Cu2WS4
Band gap: 2.1 eV

PbSnS3
Band gap: 1.05 eV

Ga2S3
Band gap: 2.84 eV

Rb3Ta2AsS11
Band gap: 2.21 eV

SnSe0.87S0.1I0.03
Band gap: 0.93 eV

MnTa3S6
Band gap: 0 eV